The valence and conduction bands of ZnCdSe₂ are separated by about 2.1 eV.

The valence and conduction bands of Na₆ZnSe₄ are separated by approximately 3.0 eV.

The forbidden gap of Ru₂UZn₂₀ is 0 eV, as it is metallic.

The conduction band of Na₂ZnSn₂S₆ lies around 2.71 eV above its valence band.